The band gap is 0 eV for Ti3GaO, 3.37 eV for MgTi2(PO5)2, 0 eV for Ti2In5, 0.25 eV for tetratitanium heptaoxide, 3.2 eV for strontium titanium oxide (SrTiO3) and 3.22 eV for Ti0.9688V0.0312O2.